BaTeH2(OF2)2 (Pmn21, 300 K) by measurement -> unit cell a = 7.501 Å, b = 8.652 Å, c = 4.214 Å